Table 3. Band gap of some solids
Material	E_g (eV)
BP	2.0
Re₃B	0
LaBS₃	3.18
B₄C	2.09
BN (hexagonal)	5.96
HfB₂	0
YRh₃B	0
Zn₂BHO₄	5.33
SrB₄O₇	10.33
Ga0.995B0.005Se	1.96